Laboratory data

Zn(RhO2)2 (Fd-3m, powder, 300 K): Critical composition of the cubic (Fd-3m) to Jahn-Teller tetragonal (I41/amd) change when Cu replaces Zn in ZnRh2O4, given as the Zn fraction remaining on the A site: the spinel stays cubic for Zn fractions from 1 down to about 0.6 (up to about 40% Cu) and is tetragonal at Zn fraction 0.5 and below, with the same symmetry at 300 K and 4 K by measurement -> value 0.6 Zn fraction x in Cu1-xZnxRh2O4